Cs2BiAgCl6 is known to have a bandgap of 2.77 eV. The bandgap is 4.28 eV in BiB2O4(OH), against 2.8 eV in Bi3O4Cl. NaBi(WO4)2 has a bandgap of around 3.47 eV. Eg(Cs3Bi) = 0.5 eV. Bi6Tl3 is a metal (Eg = 0 eV).